| Material | Gap (eV) |
|---|---|
| SmSF | 2.53 |
| RbPbCO3F | 4.1 |
| HoFeO3 | 2.07 |
| TlFeSe2 | 0.68 |